CsSnIBr2
Band gap: 1.65 eV

Cs3(Sb0.43Bi0.57)2Br9
Band gap: 2.11 eV

CuAlBrCl3
Band gap: 4.39 eV

Cs2TiI2Br4
Band gap: 1.38 eV

Pb2BO3Br
Band gap: 3.33 eV

rubidium bromide
Band gap: 7.4 eV

Hg3Te2Br2
Band gap: 2.7 eV

RbPb2Br5
Band gap: 3.51 eV

CsPbBr0.6Cl2.4
Band gap: 2.79 eV

scandium(III) bromide (ScBr3)
Band gap: 3.5 eV